What is the band gap of HgTlS₂? It is approximately 1.28 eV. CaHg₃ is metallic, so its band gap is 0 eV. How wide is the band gap in mercury(II) sulfate? It's 4.13 eV. Rb₂Hg₆S₇ has a 1.55 eV band gap. CaHg has a band gap of 0 eV. It is a metal. HgSn has a band gap of 0 eV. It is a metal. Consider Hg0.85Mn0.15Se, which has a band gap of 0.41 eV. With a band gap of 2.56 eV, Hg₃S₂Cl₂ is a semiconductor. The valence and conduction bands of Tl₂HgGeSe₄ are separated by 1.28 eV. What is the band gap of Hg₃AsSe₄Br? It is 2.1 eV.